Zn₃Pb₃TeV₂O₁₄ has a 3.68 eV band gap.

Trimanganese tellurate is characterized by a band gap of 2.6 eV.

CsZnGdTe₃ has a band gap of 2.12 eV.

It takes 1.4 eV to lift an electron across the band gap of CdSe0.4Te0.6.